| Material | Band gap (eV) |
|---|---|
| La3Ga5.5Nb0.5O14 | 3.95 |
| Ga1.04In0.96P2 | 1.9 |
| copper gallium ditelluride | 1.23 |
| CsGaSe3 | 2.17 |
| cadmium gallium oxide (CdGa2O4) | 3.5 |
| cadmium selenogallate | 2.43 |